| Material | $E_g$ (eV) |
|---|---|
| Cs₂TeBr₆ | 2.2 |
| Cs3(Sb0.43Bi0.57)2Br9 | 2.11 |
| CsSnCl2.7Br0.3 | 2.71 |
| CsPb₂Br₅ | 3.4 |
| TlBr | 2.68 |
| CsCdBr₃ | 4.1 |